For Cu1.93Zn0.98Si1.03Se4, the bandgap is 2.22 eV. The bandgap of NbSe3 is 0 eV, as it is metallic. SnS1.76Se0.24 is a semiconductor with a bandgap of 1.95 eV. Consider Tb4Ti(SeO)4, which has a bandgap of approximately 0.33 eV.